Values from experiment

| composition | value [GPa], lab-measured |
|---|---|
| Pd (Fm-3m, powder, 300 K): Pressure up to which Pd stays face-centred cubic at room temperature, with no phase transition seen (highest pressure reached, so a lower bound on fcc stability) | 80 |
| Ir (Fm-3m, powder, 300 K): Zero-pressure bulk modulus B0 = -V dP/dV of fcc Ir at 300 K, from a third-order Birch-Murnaghan fit to cell volume against pressure up to 35 GPa in a solid MgO medium, so not strictly hydrostatic (fitted with V0 = 56.48 A^3 per 4-atom cell and B0' = 6.0); positive means the cell shrinks under pressure | 360 |
| FeO2 (Pa-3, powder, pyrite-type, 300 K): completion of high-spin to low-spin (S=0) transition of Fe on compression | 65 |
| ZnTe (F-43m, powder): Approximate pressure at which compressed Zn0.86Be0.14Te (zincblende at ambient pressure) settles into the Cmcm phase after a transient cinnabar phase; higher than the roughly 10.5 GPa quoted for pure ZnTe | 14.5 |
| Fe(SbS2)2 (Pnma): Axial modulus K0 for shortening of the 11.42 A axis (a in both Pnam and Pnma) under hydrostatic pressure, 0 to 8.05 GPa; volume-like Birch-Murnaghan convention, so linear compressibility is 1/(3 K0); K' = 6.23 | 34.9 |
| Ni2B (I4/mcm): Bulk modulus B0 = -V dP/dV of tetragonal Ni2B at zero pressure, from its compression under applied pressure (positive: the volume shrinks as pressure rises) | 236.8 |
| Sb (Pm-3m, film): Shock pressure at which rhombohedral (R-3m) Sb turns into a metastable phase fitted as simple cubic (Pm-3m); R-3m is the stable form below it. A nearly cubic rhombohedral cell could not be excluded, and the phase is not seen in recent static compression | 7.9 |
| Cd3As2 (I41/acd, tetragonal): isostructural anomaly within the tetragonal phase, step in c and c/a | 1 |
| SnTe (Fm-3m, 295 K): Approximate pressure at which rock-salt SnTe transforms to orthorhombic phases (coexisting Cmcm and Pnma) on quasihydrostatic compression at room temperature | 3 |
| Li2IrO3 (C2/m, alpha, monoclinic to dimerized triclinic): monoclinic to triclinic with Ir-Ir dimerization | 3.8 |
| Si (I41/amd, beta-Sn (Si-II)): beta-Sn to Imma (Si-XI) on compression | 13.2 |
| LaMnPO (P4/nmm, ZrCuSiAs type at ambient pressure): antiferromagnetic metal to paramagnetic metal | 34 |
| InN (P63mc): Pressure at which the wurtzite phase transforms to the rocksalt structure on compression | 12.1 |
| CeMg2Cu9 (P63/mmc, hexagonal CeNi3-type): disappearance of antiferromagnetic order (quantum critical point) | 2.4 |
| HfB2 (P6/mmm, powder): Volume compression of HfB2 under hydrostatic pressure up to 50 GPa, given as the zero-pressure bulk modulus K0 = -V dP/dV of a third-order Birch-Murnaghan fit to the measured cell volume against pressure (fitted with K0' = 3.38; positive means the cell shrinks as pressure rises) | 282 |
| BiTeI (Pnma, BiTeI-II (Pnma) to BiTeI-III (P4/nmm)): Pnma to P4/nmm structural transition | 19 |
| RuO2 (P42/mnm, powder): Pressure above which rutile RuO2 transforms (second order, no volume jump) to the orthorhombic CaCl2 type on compression, by powder X-ray diffraction | 11.5 |
| Ga2O3 (C2/m, powder): Pressure at which bulk monoclinic (C2/m) Ga2O3 changes to corundum (R-3c) on compression; lower end of the reported 20-22 GPa. An onset on compression, not an equilibrium pressure | 20 |
| UCoGa (P-62m): Hydrostatic pressure (compression, not biaxial strain) at which ferromagnetic order vanishes abruptly, after a gradual fall of the saturated moment from about 0.74 muB per U at ambient pressure to about two thirds of that | 6.5 |
| Ti3SiC2 (P63/mmc, powder): Volume response to pressure in static compression up to 61 GPa (not biaxial strain), given as the bulk modulus -V dP/dV; positive means the cell shrinks as pressure rises. The c axis shortens faster than the a axis, and the structure stays stable | 206 |
| Ca3Mn2O7 (Cmc21, powder, n=2 Ruddlesden-Popper, polar A2_1am, 300 K): A2_1am to Acaa, first order, approximate; phases coexist at low pressure | 1 |
| ZnCO3 (R-3c, powder): Zero-pressure bulk modulus, -V dP/dV, from a Birch-Murnaghan fit (K' fixed at 4) to the fall of the cell volume under hydrostatic pressure from 0 to about 8 GPa at room temperature | 124 |
| Si (Imma, Imma (Si-XI)): Imma to simple hexagonal (Si-V) on compression | 15.6 |
| BaFI (P4/nmm, powder, 295 K): Linear modulus along the c axis under hydrostatic pressure (not uniaxial stress), -dP/dln(c) at zero pressure, from a Murnaghan fit up to 34 GPa at room temperature; positive means c shrinks under compression (uncertainty 10 GPa) | 70 |